The band gap of PdGa₅ is 0 eV, as it is metallic.

PdTl₂ is metallic, so its band gap is 0 eV.

Take the band gap of PdSe₂ to be 0.4 eV.

Pd₄Se is a metal (Eg = 0 eV).

UPd₂Ga has a band gap of 0 eV. It is a metal.

AsPd₅ is a metallic conductor, and has no band gap.